K2Ti6O13 has a wider band gap (3.5 eV) than KBi3S5 (1.26 eV). KC8 is a metal, with no band gap. KClO4 is an insulator whose band gap is 6.0 eV.